Take the band gap of Hg₃Se₂Cl₂ to be 3.2 eV.

CrCl₃ has a 3.0 eV band gap.

The band gap in CdCl₂ amounts to about 6.4 eV.

Cs₂NaInCl₆ is a wide-gap material whose band gap is around 4.9 eV.